URhGe
Energy gap: 0 eV

Mg2Ge0.6Si0.4
Energy gap: 0.75 eV